Measured properties

As measured, C24H56BiI9N4 (P-1, absorption onset) is found to have an optical gap of 1.58 eV. Ag2MoO4 (Fd-3m, the highest of five samples, the lowest being 3.30 eV, at an unstated temperature, by diffuse reflectance, on a powder) was studied experimentally, and its optical gap equals 3.38 eV. As measured, ZnSe (P63mc, nanostructure, 1.47 nm, First exciton peak in UV-visible absorption) is found to have an optical gap of 3.59 eV. As measured, GdCrO3 (Pnma, from a Tauc plot for a direct gap, at an unstated temperature, by diffuse reflectance, on a powder) is found to have an optical gap of 3.21 eV. CoTa2O6 (P42/mnm, taking the gap as direct, at an unstated temperature, by diffuse reflectance, on a powder) was studied experimentally, and its optical gap equals 3.22 eV. As measured, Sr1.998Ce0.001Na0.001MgSi2O7 (P-421m, host exciton peak in synchrotron VUV luminescence excitation, 10 K) is found to have an optical gap of 7.29 eV. K2V3O8 (P4bm, ab-plane reflectance with Kramers-Kronig analysis, in the basal plane) was studied experimentally, and its optical gap equals 0.5 eV. CdO (Fm-3m, film, UV/VIS spectrophotometry) was studied experimentally, and its optical gap equals 2.61 eV. As measured, SrCuO2 (Cmcm, roughly, for light polarised along the Cu–O chains, at 300 K, by optical absorption and photoreflectance, on a single crystal) is found to have an optical gap of 1.42 eV. RbI (Fm-3m, lowest absorption peak) was studied experimentally, and its optical gap equals 5.7 eV. Sn0.9V0.1O2 (P42/mnm, nanostructure, diffuse reflectance) was studied experimentally, and its optical gap equals 2.42 eV. As measured, Mo0.6W0.4S2 (P63/mmc, 5.2 nm, A exciton peak in optical transmission) is found to have an optical gap of 1.83 eV. As measured, ScCuO2 (R-3m, film, optical absorption, 20 K) is found to have an optical gap of 3.97 eV. As measured, BN (P-6m2, an indirect exciton, at 6 K, by photoluminescence, on a carbon-doped crystal) is found to have an optical gap of 6.03 eV. As measured, Nd2O3 (P-3m1, at an unstated temperature, on a single crystal) is found to have an optical gap of 4.7 eV. WS2 (P63/mmc, monolayer, 2H, photoluminescence) was studied experimentally, and its optical gap equals 1.99 eV. As measured, Cs2NaTbCl6 (Fm-3m, nanostructure, UV-vis absorption) is found to have an optical gap of 5.08 eV. KTiAsO5 (Pna21, polarized transmission, along c) was studied experimentally, and its optical gap equals 3.15 eV. FePSe3 (R-3, at an unstated temperature, on a bulk crystal) was studied experimentally, and its optical gap equals 1.3 eV. WO3 (P21/c, taking the transition as indirect, at an unstated temperature, from a Tauc plot of photocurrent, on a nanoporous film) was studied experimentally, and its optical gap equals 2.75 eV. AgScO2 (R-3m, powder, diffuse reflectance) was studied experimentally, and its optical gap equals 3.8 eV. WS2 (P-6m2, film, 1 layer, photoluminescence band centre) was studied experimentally, and its optical gap equals 2.02 eV. As measured, WS2 (P63/mmc, monolayer, 2H monolayer, photoluminescence, 300 K) is found to have an optical gap of 2.02 eV. As measured, Cs2HgSe2 (Pbam, at an unstated temperature, by diffuse reflectance, on a powder) is found to have an optical gap of 3.0 eV. CuBS2 (I-42d, at an unstated temperature, by diffuse reflectance, on a powder) was studied experimentally, and its optical gap equals 3.61 eV. As measured, SnS0.83Se1.17 (P-3m1, piezoreflectance, 300 K) is found to have an optical gap of 1.53 eV. As measured, RbF (Fm-3m, lowest absorption peak) is found to have an optical gap of 9.5 eV. As measured, C10H4N4S4 (P21/c, powder, diffuse reflectance) is found to have an optical gap of 2.61 eV. As measured, Cu1.92O0.78N0.30 (Pn-3m, film, Tauc plot (direct allowed)) is found to have an optical gap of 2.0 eV. C18H42Bi2I9N3 (Pnma, absorption onset) was studied experimentally, and its optical gap equals 2.02 eV. As measured, Cd0.96Bi0.04O (Fm-3m, film, optical absorption) is found to have an optical gap of 2.62 eV. NaCl (Fm-3m, lowest absorption peak) was studied experimentally, and its optical gap equals 7.9 eV.